## Zr (P63/mmc, 1073 K): Solubility limit of Zn in hcp alpha-Zr at 800 °C, next to bcc beta-Zr(Zn), in atomic percent Zn (±0.3)
Measured results
value: 1.16 at.% Zn

## V (Im-3m, 723 K): Solid solubility limit of Zn in bcc V at 450 °C (the most Zn that dissolves at equilibrium; it rises with temperature)
Measured results
value: 2.1 at.% Zn

## Mn (I-43m, polycrystal, 673 K): Solubility limit of Zn in alpha-Mn at 400 °C: Zn content of the alpha phase in equilibrium with beta-Mn (which holds 20.5 at.% Zn)
Measured results
value: 1.2 at.% Zn